| Material | Eg (eV) |
|---|---|
| BiOF | 3.6 |
| LaFS0.51Se0.49 | 2.35 |
| CsF | 9.9 |
| GaF₃ | 9.8 |
| KF | 10.8 |
| YOF | 7.2 |